The accepted value for the band gap of Ba2ThCu2S5 is 1.86 eV. Barium titanium sulfide is a narrow-gap material with a band gap of 0.3 eV. LiBa2InS4 exhibits a band gap of 3.05 eV. $E_g$(BaLa2ZnO5) = 4.7 eV. The valence and conduction bands of barium bismuth niobate (BaBi2Nb2O9) are separated by 3.3 eV. The band gap of BaNbO(IO3)5 is 3.64 eV. The conduction band of CsBaAsS4 lies 2.91 eV above its valence band. Ba3Ta2Se9 possesses a band gap of around 1.6 eV. Ba1.8H2.6I is characterized by a band gap of 3.1 eV. BaNi2As2 is a metal ($E_g$ = 0 eV).